The band gap is 0 eV for NaAlSi and 3.42 eV for ZnAl₂S₄.